The band gap in SnTe(PbSe)4 amounts to about 0.14 eV.

What is the band gap of Pt3Te4? It has none, as it is a metal.

The accepted value for the band gap of Rb2Te is 3.3 eV.

The band gap of GaTe0.6Se0.4 is approximately 1.78 eV.

SnTe and SrGa2Te4 have band gaps of 0.18 and 0.93 eV, respectively.

Another example is Bi2TeO5, with a band gap of approximately 3.21 eV.

The band gap of ThTeO is about 1.45 eV.

How wide is the band gap in YbTe? It's 1.8 eV.

CdSe0.4Te0.6 is a semiconductor. Its band gap is about 1.4 eV.